Another example is ZnBi12O20, with a band gap of approximately 2.69 eV.

Going from RbZn4As3 to Sr2ZnTeO6, the band gap rises from 0.58 eV to 4.14 eV.

With a band gap of approximately 4.33 eV, Cs3ZnI5 is a wide-gap material.